Table 4. Band gap of some solids
Material	Eg (eV)
KPb2Cl5	4.79
Ba2B5O9Cl	6.56